Experimental results

[experimental] DyCoSi2 (Cmcm, of the Dy moments, collinear, at 1.5 K, by neutron diffraction, on a polycrystal, for Dy): magnetic order = antiferromagnetic
[experimental] MnAlGe (P4/nmm, tetragonal ordered Cu2Sb-type (anti-PbFCl)): magnetic order = ferromagnetic